Some typical values of the band gap are 1.0 eV for KAg3Se2, 3.15 eV for KYGeS4, 4.09 eV for KLaTiO4, 2.05 eV for KAl0.33Te1.67O6, 2.79 eV for K2Au4CdS4, 4.01 eV for K2SbF2Cl3, 2.16 eV for K2Sn2S8, 0 eV for Hg4K, 0.2 eV for KHgSb and 0 eV for K(NiS)2.